CsPb2Cl3.57Br1.43
Forbidden gap: 4.1 eV

gadolinium sesquichloride (Gd2Cl3)
Forbidden gap: 0.85 eV

cesium nonachlorodibismuthate (Cs3Bi2Cl9)
Forbidden gap: 3.28 eV

rubidium chloride (RbCl)
Forbidden gap: 8.29 eV

CsPbBr2.7Cl0.3
Forbidden gap: 2.36 eV

Rb2ZrCl4Br2
Forbidden gap: 3.78 eV

CsPbBr0.6Cl2.4
Forbidden gap: 2.79 eV

Bi4ClI3O4
Forbidden gap: 1.81 eV

CsPbBr0.3Cl2.7
Forbidden gap: 2.86 eV

K2SbF2Cl3
Forbidden gap: 4.01 eV